{"formula": "Sr3SmRhO6 (R-3c, powder)", "source": "measured", "unit cell": "a = 9.786 Å, c = 11.481 Å"}